| Compound | Eg (eV) |
|---|---|
| molybdenum borosilicide | 0 |
| CeRh3B2 | 0 |
| Nb3B2 | 0 |
| B2OsSc | 0 |
| lithium metaborate (LiBO2) | 7.56 |
| barium metaborate | 6.2 |
| La3Ni2B2N3 | 0 |
| tetraboron carbide | 2.09 |
| Nb3B4 | 0 |
| NaB3P2S10 | 3.42 |